{"formula": "NdMnAsO (P4/nmm, at 1.6 K, by neutron diffraction, on a powder)", "source": "experimental", "direction of the moments": "in the basal plane"}
{"formula": "MnAs (P63/mmc)", "source": "experimental", "direction of the moments": "in the basal plane"}
{"formula": "ErInPd (P-62m, by neutron diffraction)", "source": "experimental", "direction of the moments": "along c"}
{"formula": "GaV4S8 (R3m)", "source": "experimental", "direction of the moments": "along c"}